Gap
- Ce₃Al₁₁: 0 eV
- CeMo₂Si₂C: 0 eV
- CeRh: 0 eV
- CeCoIn₅: 0 eV
- CeErS₃: 1.3 eV
- CePdIn: 0 eV